Cd0.95Mn0.05Te is a semiconductor. Its band gap is 1.66 eV.

The band gap in CsZnPrTe₃ amounts to 2.12 eV.

Take the band gap of Li₂HfTeO₆ to be 3.98 eV.

With a band gap of 3.3 eV, rubidium telluride (Rb₂Te) is a wide-gap material.

Cu₂ZnSiTe₄ is a semiconductor whose band gap is 1.47 eV.

E_g(AuTeI) = 0.9 eV.